Task: give the experimental result for WS2 (P63/mmc, nanostructure, 1 layer).
Answer: in-plane stiffness 187.5 N/m

Q: What in-plane stiffness has been measured for MoS2 (P63/mmc, monolayer, 1H monolayer)?
A: 171 N/m.